Experiments find that SmOBr (P4/nmm, with estimated heat capacities, at 298 K, by Knudsen effusion) has a formation enthalpy of -941.3 kJ/mol.
Experiments find that Mg6Pt (F-43m, powder, 298 K) has a formation enthalpy of -206.5 kJ/mol.
Experiment gives PtSb2 (Pa-3, powder) a formation enthalpy of -159.6 kJ/mol.
Experiment gives NiBi (P63/mmc, 298.15 K) a formation enthalpy of -7.4 kJ/mol.
Experiments find that Li2CuO2 (Immm, powder, 298 K) has a formation enthalpy of -778.2 kJ/mol.
Experiment gives FeCO3 (R-3c, powder, calcite structure, 298 K) a formation enthalpy of -750.7 kJ/mol.
Experiment gives USi3 (Pm-3m) a formation enthalpy of -128.9 kJ/mol.
Experiments find that TlTe (I4/mcm, at 298 K, by electromotive force measurements) has a formation enthalpy of -45 kJ/mol.
Experiments find that CaNb2O6 (Pbcn, powder, 298.15 K) has a formation enthalpy of -2664 kJ/mol.
Experiment gives SrTiO3 (Pm-3m, 298 K) a formation enthalpy of -1671 kJ/mol.
Experiments find that ZrS2 (P-3m1, at 298 K) has a formation enthalpy of -576.9 kJ/mol.
Experiments find that AlSb (F-43m) has a formation enthalpy of -50.4 kJ/mol.
Experiment gives ScRh (Pm-3m) a formation enthalpy of -189 kJ/mol.
Experiments find that FeS2 (Pa-3, powder) has a formation enthalpy of -175.5 kJ/mol.
Experiment gives CoPt (P4/mmm) a formation enthalpy of -25 kJ/mol.
Experiments find that Hf2Rh (Fd-3m, give or take 0.016) has a formation enthalpy of -201 kJ/mol.
Experiment gives LuPO4 (I41/amd, powder, 298.15 K) a formation enthalpy of -1956 kJ/mol.
Experiments find that ZrAl2 (P63/mmc, give or take 0.023, at 298 K, by solution calorimetry) has a formation enthalpy of -169 kJ/mol.
Experiment gives KClO4 (Pnma, 298.15 K) a formation enthalpy of -432.8 kJ/mol.
Experiments find that Tl6SI4 (P4/mnc, at 298 K, by electromotive force measurements) has a formation enthalpy of -595 kJ/mol.
Experiments find that LiH2IO (Pm-3m, powder, 298.15 K) has a formation enthalpy of -590.5 kJ/mol.
Experiments find that InNi3 (P63/mmc, 298.15 K) has a formation enthalpy of -46.93 kJ/mol.
Experiments find that Mg2V2O7 (P-1, 298 K) has a formation enthalpy of -2835 kJ/mol.
Experiments find that AlSb (F-43m, 298 K) has a formation enthalpy of -50.4 kJ/mol.